gallium(III) fluoride
Band gap: 9.8 eV

GaAs0.4P0.6
Band gap: 2.1 eV

CuAlGaO₄
Band gap: 1.87 eV

EuGa₂Te₄
Band gap: 1.1 eV